Band gap
- Zn2PN3: 3.7 eV
- cobalt triphosphide: 0.43 eV